Measured properties

## Ge2.142Pb0.225Sb1.998Te4.644 (P-3m1, film, 202 nm, Hall, 295 K)
Measured results
hole mobility: 92 cm²/(V s)

## Cu3BiS3 (P212121, film, 7.5e+16 carriers per cm³, Hall, 295 K)
Measured results
hole mobility: 3.95 cm²/(V s)